The energy gap of Ag₂BiO₃ is around 1.25 eV.

Another example is LaSbSe₂O, with an energy gap of 1.0 eV.

$E_g$(Ba₃Zn₆(TeO₆)(Si₂O₇)₂) = 4.4 eV.

The valence and conduction bands of Sr₅Ta₄O₁₅ are separated by 4.75 eV.

Take the energy gap of NaInO₂ to be 3.9 eV.

Gd₂SiO₅ possesses an energy gap of approximately 5.95 eV.

The energy gap of K₂V₃O₈ (0.5 eV) is narrower than that of Bi₂FeCrO₆ (1.5 eV).

EuC₄O₄ is known to have an energy gap of 2.64 eV.

Consider Cd₂GeO₄, which has an energy gap of 3.15 eV.